BeGeN₂
Bandgap: 4.9 eV

BeO
Bandgap: 10.6 eV